ZnHg3S2Cl4 is a semiconductor whose band gap is 2.65 eV. What is the band gap of Ag6HgSiSe6? It is about 1.0 eV. HgI2 (tetragonal) (E_g = 2.13 eV) is a semiconductor. SrHgSnS4 exhibits a band gap of approximately 2.72 eV. How wide is the band gap in Hg0.85Mn0.15Se? It's about 0.41 eV. For Hg0.8Cd0.2Te, the band gap is 0.17 eV.